Take the band gap of MgAgSb to be 0.16 eV. Mg₂Si's band gap is 0.78 eV. The conduction band of MgSe lies 4.05 eV above its valence band. Mg₂In is a metallic conductor, and has no band gap. What is the band gap of LaMg₃? It has none, as it is a metal. The band gap of Mg2Ge0.2Si0.8 is about 0.79 eV. Li₂MgSnSe₄ has a wider band gap (2.62 eV) than MgSiAs₂ (1.83 eV). Mg3Sb1.1Bi0.9 is a narrow-gap material whose band gap is approximately 0.24 eV. The valence and conduction bands of MgSiN₂ are separated by 5.6 eV.